Experimental results

## MnO2 (P42/mnm, powder)
Measured results
band gap: 0.26 eV